Laboratory data

formula & method & refractive index \\
\hline
Ni(HO)2 (P-3m1, at 589 nm, in the basal plane) & experiment & 1.759 \\
KAlSi3O8 (P-1, at 589 nm, least principal value) & experiment & 1.514 \\
Be2BH3O5 (P63, at 589 nm, along c) & experiment & 1.4928 \\
CuSO4 (Pnma, at 589 nm, least principal value) & experiment & 1.724 \\
MgSiO3 (Pbca, powder, at 589 nm, greatest principal value) & experiment & 1.658 \\
Ba2TiSi2O8 (P4bm, at 589 nm, in the basal plane) & experiment & 1.775 \\
K3NaFeCl6 (R-3c, at 589.3 nm, in the basal plane) & experiment & 1.588 \\
K2CuCl4(H2O)2 (P42/mnm, at 589 nm, along c) & experiment & 1.613 \\